UAgCu₄ is metallic, so its energy gap is 0 eV. Cu2CdGeS1.6Se2.4 has a 1.61 eV energy gap.